The accepted value for the band gap of CuN3 is around 4.17 eV. What is the band gap of Cu3TiO4? It is around 2.15 eV. Nb0.78Ta0.22CuO3 is a semiconductor. Its band gap is around 1.97 eV. The band gap in CuSe3Br amounts to 2.0 eV.